Laboratory data

[experimental] Co2B (I4/mcm): Ordered moment per Co atom in ferromagnetic Co2B, from the spontaneous magnetization at low temperature: value = 0.81 muB per Co atom
[experimental] Pd (Fm-3m): Total ferromagnetic saturation moment per Co atom, including the moment induced on Pd, in Pd with 0.1 at.% Co: value = 10.8 muB per Co atom
[experimental] Pd (Fm-3m): Total ferromagnetic saturation moment per Co atom, including the moment induced on Pd, in Pd with 0.5 at.% Co: value = 9 muB per Co atom
[experimental] Pd (Fm-3m): Total ferromagnetic saturation moment per Co atom, including the moment induced on Pd, in Pd with 8 at.% Co: value = 5.3 muB per Co atom